The gap is 1.7 eV for BiCoO3, 3.94 eV for Ca3Ti2O7, 1.32 eV for Dy4O4Se3, 3.95 eV for La3Ga5.5Nb0.5O14, 5.3 eV for La2O2SO4, 3.8 eV for Tb2O3, 5.8 eV for HfO2, 2.6 eV for V2PbO6, 0.12 eV for EuCu3Fe4O12 and 2.24 eV for V2O5.